The conduction band of Hg2Nb2O7 lies 1.8 eV above its valence band.

LiNb0.25Ta0.75O3 is a wide-gap material whose band gap is approximately 4.18 eV.